formula & method & nanoindentation hardness [GPa] \\
\hline
Ti2.13Ni2Sn0.87 (P42/mnm, load 0.01 N) & experiment & 11 \\
Cr2AlC (P63/mmc) & experiment & 9.7 \\
CoSn (P6/mmm, polycrystal) & experiment & 9.5 \\
LaB6 (Pm-3m, load 0.05 N) & experiment & 23 \\
Ti3AlC2 (P63/mmc, polycrystal) & experiment & 11 \\
SiO2 (P3221, (10-10) face, load 0.008 N, 296 K) & experiment & 13 \\